Reported measurements

compound & method & unit cell \\
\hline
DySb (Fm-3m) & experiment & a = 6.15 Å \\
Tm2O2Se (P-3m1, 100 K) & experiment & a = 3.774 Å \\
Tb4Si2S3O7 (I41/amd) & experiment & a = 11.738 Å, c = 13.696 Å, 14.74 Å³ per atom \\
C8H18Cl2N6O4Pt (P-1, 293 K) & experiment & 9.93 Å³ per atom \\
InHO2 (Pmn21) & experiment & a = 3.27 Å, b = 4.56 Å, c = 5.26 Å, 9.80 Å³ per atom \\
ZnFe2O4 (Fd-3m, nanostructure) & experiment & a = 8.44 Å \\
C6H5O4N2F (P21/c, 298 K) & experiment & 10.10 Å³ per atom \\
Nb3Ge (Pm-3n) & experiment & a = 5.168 Å, 17.25 Å³ per atom \\